C4H19Cs19Hg7N4Se19 is a semiconductor. Its bandgap is 2.1 eV. The bandgap in BaSrTa2(NO2)2 amounts to 1.95 eV. Zr3N4 (I-43d) and Si3N4 have bandgaps of 1.6 and 5.05 eV, respectively. SrMg3SiN4 is a wide-gap material whose bandgap is around 3.9 eV. Nb4N3 is a metal, with no bandgap.